compound & method & Poisson's ratio \\
\hline
MgSiO3 (Pbca, 295 K) & experiment & 0.21 \\